ScV0.5P0.5O4 possesses a band gap of 3.46 eV. What is the band gap of URu₂Al₁₀? It has none, as it is a metal. UCoAl has a band gap of 0 eV. It is a metal. UIr₃ is a metal (E_g = 0 eV).